Measured properties

According to lab measurements, LuPO4 (I41/amd) has a Eu2+ Stokes shift of 0.05 eV.